Band gap
- UNiGa: 0 eV
- UN: 0 eV
- UNi2: 0 eV
- USi3: 0 eV